For cadmium gallium sulfide (CdGa₂S₄), E_g = 3.44 eV.

With a bandgap of 2.1 eV, copper tungsten sulfide is a semiconductor.

BaCu₂S₂ possesses a bandgap of about 2.3 eV.

The bandgap of HoMo₆S₈ is 0 eV, as it is metallic.

CuSbPbS1.5Se1.5 is a semiconductor with a bandgap of 1.06 eV.

The bandgap of nickel cobalt sulfide (NiCo₂S₄) is 0 eV, as it is metallic.